The accepted value for the bandgap of chromium antimony triselenide is 0.7 eV.

The bandgap in Pb0.97Ge0.03Se amounts to 0.25 eV.